HfCl4 (P2/c) | lab-measured | unit cell 27.35 Å³ per atom
LuGeAu (P63mc) | lab-measured | unit cell a = 4.378 Å, c = 7.114 Å, 19.68 Å³ per atom